The band gap in SnS1.7Se0.3 amounts to approximately 1.87 eV.

CuSnCrS4 is characterized by a band gap of 0.9 eV.

For CdSnP2, the band gap is around 1.17 eV.

Sn1.03Te has a band gap of around 0.21 eV.